Table 6. Forbidden gap of some solids
Material	E_g (eV)
UAlRh	0
La5Rh4	0
RhSi3Th	0
Ti2Rh	0
Ce7Rh3	0
GdRh3C	0
B2LaRh3	0
RhI3	1.2
CeRh3	0
RhP	0